For Ba2Mg(BO2)6, the bandgap is around 6.97 eV.

What is the bandgap of zinc iodate? It is about 3.9 eV.

The valence and conduction bands of tellurium trioxide (TeO3) are separated by approximately 3.25 eV.

Bi2CrO6 is a semiconductor. Its bandgap is around 2.05 eV.